| Material | Forbidden gap (eV) |
|---|---|
| CuN₃ | 4.17 |
| Cu₂EuGeSe₄ | 1.74 |
| Cu₂Lu | 0 |
| In2Cu0.9AgTe4 | 0.89 |
| CuGe₂Hf | 0 |
| CuPb₁₃Sb₇S₂₄ | 1.44 |